With a bandgap of 2.81 eV, Bi₂InTaO₇ is a semiconductor.

The valence and conduction bands of CuIn₅Te₈ are separated by 0.94 eV.

Pd₂HfIn is a metal, with no bandgap.

The accepted value for the bandgap of SmInO₃ is 4.12 eV.